For Ba2TbBiO6, the band gap is 0.92 eV.

BaPb3 has no band gap: it is a metal.